Ta2N is metallic, so its band gap is 0 eV. HfN is a metal, with no band gap. C8H22N2OBi2I8 has a band gap of 1.91 eV. NpN is a metal ($E_g$ = 0 eV). What is the band gap of CeN? It has none, as it is a metal. Ni3ZnN has a band gap of 0 eV. It is a metal. For AlN, the band gap is about 6.2 eV. NbN is a metal, with no band gap. UN is a metal ($E_g$ = 0 eV). Consider Al5C3N, which has a band gap of around 2.2 eV.